Consider Bi₇O₅F₁₁, which has a gap of 4.05 eV. MgBi₂O₆ possesses a gap of 1.8 eV.